Laboratory data

As measured, P4S9 (Ia-3) is found to have a unit cell of a = 17.6 Å, 26.21 Å³ per atom.
C8H12Cl4N4O2V2 (P-1, 120 K) was studied experimentally, and its unit cell equals a = 7.024 Å, b = 8.139 Å, c = 8.712 Å.
CaHoMn2O6 (Pnma) was studied experimentally, and its unit cell equals a = 5.469 Å, b = 7.453 Å, c = 5.307 Å.
K2MnH2OF5 (P21/m) was studied experimentally, and its unit cell equals 13.51 Å³ per atom.